CdSnP2 has a wider band gap (1.17 eV) than LaZn3P3 (0.4 eV). Ag6PS5Cl's band gap is 2.01 eV. For SiP, E_g = 1.71 eV. PrFe4P12 is metallic, so its band gap is 0 eV. The accepted value for the band gap of Ca5(PO4)2(SiO4) is 5.16 eV. PdPAs has a 0.45 eV band gap. The band gap of As0.7P0.3 (0.28 eV) is narrower than that of GeP (0.9 eV). LaMnPO exhibits a band gap of approximately 1.0 eV.